Band gap
- palladium disulfide (PdS2): 0.7 eV
- palladium: 0 eV
- potassium tetrabromopalladate(II) (K2PdBr4): 1.82 eV
- Ge2Pd2Yb: 0 eV